The bandgap is 0 eV for LaIn3, 1.26 eV for CuInGeSe4, 1.95 eV for Ag0.5In0.5ZnS2, 1.46 eV for CuGa0.75In0.25Se2, 3.84 eV for Sr2TaInO6, 3.6 eV for SrIn2O4, 0.22 eV for InTe, 0.5 eV for Eu3InP3, 0.88 eV for Tl2InGaTe4 and 0 eV for Ti2In5.